Some typical values of the gap are 3.1 eV for Bi3TiNbO9, 1.78 eV for DyMn2O5, 2.22 eV for ThSO, 4.06 eV for MgWO4, 2.6 eV for CrVO4 and 1.54 eV for Li2CuMo2O8.